Forbidden gap
- Mg2Ge0.8Si0.2: 0.71 eV
- CaMnGe2O6: 3.44 eV
- Li0.1Zn0.9Ge1.1Ga0.9N3: 3.1 eV
- LuGe2: 0 eV
- HfGeTe4: 0.6 eV
- Tl2GeS3: 2.3 eV